Measured properties

compound, source, elastic constant C13 [GPa]
SnO2 (P42/mnm), measured, 156
"GaN (P63mc, 300 K)", measured, 106
Te (P3221), measured, 26
"CaWO4 (I41/a, at 300 K)", measured, 56
SnO2 (P42/mnm), measured, 156
AlPO4 (P3121), measured, 9.6